Researchers measured CuH10C6N4Cl2 (P21/c, 293 K) and found that its unit cell is 10.77 Å³ per atom. When HC3N3O3 (P21/c, 296 K) is measured, the unit cell is 11.31 Å³ per atom. Researchers measured PuBi (Fm-3m) and found that its unit cell is a = 6.35 Å. When CsMoF6 (R-3, powder) is measured, the unit cell is c = 8.15 Å.